The valence and conduction bands of EuGa2Te4 are separated by around 1.1 eV.

La3SnGa5O14 is a wide-gap material with a band gap of approximately 4.6 eV.

The conduction band of gallium selenide (GaSe) lies approximately 2.05 eV above its valence band.

Gd3Sc2Ga3O12 possesses a band gap of approximately 6.4 eV.